CsSc(SeO₃)₂ possesses a band gap of 5.2 eV.

ScMo₆S₈ is a metal, with no band gap.

Another example is Ba₂ScSbO₆, with a band gap of 4.2 eV.

ScV0.2P0.8O4 exhibits a band gap of 4.18 eV.

For Ba₂ScTaO₆, E_g = 4.66 eV.

Ba₂SrSc₂Cu₂S₂O₅ has a 3.12 eV band gap.